Table 7. Gap of some solids
Material	E_g (eV)
indium(III) fluoride	8.2
LaS0.108Se0.892F	2.23
potassium calcium fluoride (KCaF3)	10.86
lanthanum(III) fluoride	9.7
LiSAF	10.4
C28H20F4N6	0.81
barium fluorobromide	8.3
rubidium fluoride (RbF)	10.3
Cs2AgF4	2.2
Nb3O7F	3.39